SnS0.8Se1.2
Band-gap energy: 1.53 eV

BaSn2S5
Band-gap energy: 2.35 eV

K2Ag2SnS4
Band-gap energy: 2.66 eV

CsSn0.28Ge0.72Br3
Band-gap energy: 2.3 eV

InSn
Band-gap energy: 0 eV

PbSnS2
Band-gap energy: 1.05 eV

Sn2S3
Band-gap energy: 1.1 eV

Cs2SnI5.28Br0.72
Band-gap energy: 1.29 eV

Na3Sn2ClF6
Band-gap energy: 3.88 eV

HgEuSnS4
Band-gap energy: 2.14 eV